GdRh2Si2 is a metal, with no energy gap. CeCo9Si4 is a metallic conductor, and has no energy gap. It takes 2.5 eV to lift an electron across the energy gap of Y4Si3S12. Si3(BiO3)4 is characterized by an energy gap of 4.35 eV.